Measured properties

- Pt2.016Ir0.012Fe0.983Ni0.962Cu0.027 (P4/mmm): unit cell (measured) a = 2.74 Å
- C10H11NO2 (P-1, 120 K): unit cell (measured) 9.07 Å³ per atom
- Cd2Os2O7 (Fd-3m, pyrochlore, 295 K): unit cell (measured) a = 10.165 Å
- LaSe (Fm-3m): unit cell (measured) a = 6.044 Å, 27.60 Å³ per atom
- TaInO4 (P2/c, powder): unit cell (measured) c = 5.158 Å
- HfPd2Al (Fm-3m, polycrystal): unit cell (measured) a = 6.376 Å
- Sm2Si2O7 (P41): unit cell (measured) a = 6.695 Å, c = 24.4 Å, 12.43 Å³ per atom
- C8H18Cl3FeN2O6 (C2, 293 K): unit cell (measured) 9.97 Å³ per atom
- ZrO2 (P21/c): unit cell (measured) 12.10 Å³ per atom
- H3C2IO (I41/a, 150 K): unit cell (measured) a = 13.727 Å, c = 8.13 Å, 13.68 Å³ per atom
- SrAu2O4 (I41/a, powder): unit cell (measured) a = 6.183 Å, c = 10.17 Å
- Li5ReO6 (C2/m, powder, 298 K): unit cell (measured) a = 5.065 Å, b = 8.731 Å, c = 5.028 Å
- Nb3Rh0.05Au0.95 (Pm-3n): unit cell (measured) a = 5.2 Å
- C8H6Cl3NO (P-1, 299 K): unit cell (measured) 12.43 Å³ per atom
- CaFeAsF (Cmme, powder, orthorhombic, 2 K): unit cell (measured) a = 5.515 Å, b = 5.477 Å, c = 8.577 Å
- C30H8F4O4 (P21/c, 100 K): unit cell (measured) a = 7.239 Å, b = 10.792 Å, c = 24.598 Å
- Zn0.85Co0.15O (P63mc): unit cell (measured) a = 3.253 Å, c = 5.205 Å
- RbCrH4C4O10 (P21/c, 100 K): unit cell (measured) 11.31 Å³ per atom
- GaFe3Te2 (P63/mmc): unit cell (measured) a = 4.079 Å, c = 16.09 Å
- EuSm2S4 (I-43d): unit cell (measured) a = 8.545 Å
- K0.9Na0.1MgF3 (Pm-3m, 293 K): unit cell (measured) a = 3.982 Å
- Sr2Mn3P4H2O16 (P21/c, 296 K): unit cell (measured) 12.03 Å³ per atom
- HfNi3 (P63/mmc, 295 K): unit cell (measured) a = 5.282 Å, c = 21.392 Å
- NaFePO4 (Pnma): unit cell (measured) a = 8.99 Å, b = 6.868 Å, c = 5.044 Å, 11.12 Å³ per atom
- Cr0.502Fe0.498Ga (R-3m, 11 K): unit cell (measured) a = 12.517 Å, c = 7.832 Å
- Ca3Mn2Ge3O12 (I41/a): unit cell (measured) a = 12.31 Å, c = 12.328 Å, 11.68 Å³ per atom
- ErRh3B (Pm-3m, polycrystal): unit cell (measured) a = 4.151 Å
- VFe2Sn (Fm-3m): unit cell (measured) a = 5.959 Å, 13.23 Å³ per atom
- AlFe2B2 (Cmmm): unit cell (measured) a = 2.923 Å, b = 11.046 Å, c = 2.875 Å, 9.28 Å³ per atom
- GaAgO2 (Pna21, 293 K): unit cell (measured) a = 5.562 Å, b = 7.147 Å, c = 5.469 Å, 13.59 Å³ per atom
- K2Ag4Pt3N12O24 (P21/c): unit cell (measured) 14.24 Å³ per atom
- Ti4O7 (P-1): unit cell (measured) 10.57 Å³ per atom